## GaAs (F-43m): change of the refractive index below the band gap per GPa of hydrostatic pressure, dn/dP (negative: the index falls)
Measured results
value: -1.3 × 10⁻² per GPa

## AlN (P63mc): change of the refractive index below the band gap per GPa of hydrostatic pressure, dn/dP (negative: the index falls)
Measured results
value: -0.17 × 10⁻² per GPa